{"formula": "YPdBi (F-43m, half-Heusler (MgAgAs type))", "source": "experimental", "unit cell": "a = 6.63 Å"}